Rb₂TiCu₂S₄
Band gap: 2.19 eV

RbI
Band gap: 6.1 eV